Cs2NaVCl6 exhibits a band gap of approximately 2.64 eV.

It takes approximately 1.42 eV to lift an electron across the band gap of CsCuZrS3.